AgBiSeO is a semiconductor with a bandgap of 0.95 eV. The valence and conduction bands of Rb2AgPS4 are separated by 2.6 eV. AgBi3S5 exhibits a bandgap of about 0.6 eV. Another example is La5Ti2AgS5O7, with a bandgap of 2.2 eV. Consider silver gallium selenide, which has a bandgap of about 1.8 eV. AgAs2La has a bandgap of 0 eV. It is a metal. AgBr0.75I0.25 is known to have a bandgap of about 2.45 eV. Silver metaperiodate has a 1.69 eV bandgap. What is the bandgap of Ag4Ge? It has none, as it is a metal. Disilver fluoride is a metal (E_g = 0 eV).